Experimental results

- Ti4SiC3 (P63/mmc, film, in the basal plane, Fuchs, 293 K): product of resistivity and mean free path (experimental) 3.8 10⁻¹⁶ Ω m²